With an energy gap of about 2.08 eV, Ag₂SrSiS₄ is a semiconductor.

For SrCdGeS₄, Eg = 2.6 eV.

Sc₂S₃ has a wider energy gap (2.8 eV) than CdGaInS₄ (2.58 eV).

How wide is the energy gap in ZrSSe? It's around 1.46 eV.

Al₂Ag₂Bi₂S₃Cl₈ has a wider energy gap (2.2 eV) than Hf₃Co(CuS₄)₂ (0.22 eV).

Take the energy gap of As₄S₄ to be about 2.5 eV.

Another example is BaZnSnS₄, with an energy gap of 3.25 eV.

CsBaAsS₄ has an energy gap of 2.91 eV.